The bandgap in Ag8GeS6 amounts to 1.39 eV.

CoGe2 is a metal (E_g = 0 eV).

For Y3Os4Ge13, the bandgap is zero.

Take the bandgap of Cs2ZnGe3S8 to be approximately 3.32 eV.

How wide is the bandgap in ZnGeAs2? It's approximately 1.15 eV.

The bandgap of LaNi2Ge2 is 0 eV, as it is metallic.

Take the bandgap of Pb2GeSe4 to be 1.42 eV.

Nd4(GeS4)3 possesses a bandgap of about 2.62 eV.

Take the bandgap of KSmGeSe4 to be 2.2 eV.

Another example is Cu2GeS3, with a bandgap of 1.59 eV.